What is the bandgap of potassium iodate (KIO3)? It is about 4.02 eV. K2Hg6S7 and Na0.2K0.8AsSe2 have bandgaps of 1.51 and 2.07 eV, respectively. The valence and conduction bands of K2EuGeSe5 are separated by approximately 1.84 eV.